With a band gap of 3.72 eV, dysprosium vanadate (DyVO₄) is a wide-gap material.

For DyMn₂O₅, the band gap is approximately 1.78 eV.